[experimental] Os (P63/mmc, 295 K): Grüneisen parameter = 2.1
[experimental] Mg2SiO4 (Fd-3m, 295 K): Grüneisen parameter = 1.2
[experimental] TeO2 (P41212, 295 K): Grüneisen parameter = 0.9